Measured properties

Q: What band gap has been measured for CuInS2 (I-42d, film)?
A: 1.43 eV.

Q: What band gap has been measured for CsZn0.25W1.75O6 (Fd-3m, diffuse reflectance)?
A: 3.5 eV.

Task: give the experimental result for GaN (P63mc, nanostructure, cathodoluminescence, 20 K).
Answer: band gap 3.49 eV

Q: What band gap has been measured for CsSnBr2I (Pm-3m, diffuse reflectance)?
A: 1.62 eV.

Q: What band gap has been measured for BaNa2SnS4 (I-42d, powder)?
A: 3.27 eV.

Q: What band gap has been measured for Ga2O3 (C2/m, film, monoclinic beta, UV-visible transmission, 300 K)?
A: 4.77 eV.

Q: What band gap has been measured for ZrGeTe4 (Cmc21, photoresponse onset (FTIR))?
A: 0.5 eV.

Q: What band gap has been measured for CdSe (F-43m, film, zincblende, spectroscopic ellipsometry, 300 K)?
A: 1.69 eV.

Q: What band gap has been measured for BaHf0.331Zr0.669S3 (Pnma, diffuse reflectance)?
A: 1.88 eV.

Q: What band gap has been measured for Sn0.97Zn0.03S2 (P-3m1, doped, hexagonal layered, UV-vis absorption)?
A: 2.09 eV.

Task: give the experimental result for GaAs0.61P0.39 (F-43m, spectroscopic ellipsometry, 300 K).
Answer: band gap 1.91 eV

Q: What band gap has been measured for InAgS2 (Pna21, polarized electroreflectance, 300 K)?
A: 1.98 eV.

Task: give the experimental result for BaSr(MoO4)2 (I41/a, UV-visible absorption).
Answer: band gap 4.71 eV

Task: give the experimental result for Cd0.45Mg0.55Se (P63mc, luminescence and transmission spectra, 40 K).
Answer: band gap 2.82 eV

Q: What band gap has been measured for MgSiAs2 (I-42d)?
A: 1.83 eV.

Task: give the experimental result for Ge0.914Sn0.086 (Fd-3m, diamond-structure random alloy, photoluminescence, 20 K).
Answer: band gap 0.59 eV